Experimental results

composition, source, value [mol% GeSe]
"GeTe (R3m): Solubility limit of GeSe in rhombohedral GeTe: the largest share of Te replaceable by Se (within 3 mol%) in the single rhombohedral phase, beyond which a hexagonal phase appears", measured, 52